Be0.6Zn0.4O's band gap is about 5.01 eV. Another example is ZnTa₂O₆, with a band gap of approximately 4.36 eV. With a band gap of 2.4 eV, BiZn₂VO₆ is a semiconductor. The valence and conduction bands of ZnAs are separated by 0.9 eV.